| Material | E_g (eV) |
|---|---|
| MgSe | 4.05 |
| TlFeSe2 | 0.68 |
| PdSe | 0.2 |
| Ag2SnSe3 | 0.81 |
| MnPSe3 | 2.27 |
| Al0.66In1.34Se3 | 2.2 |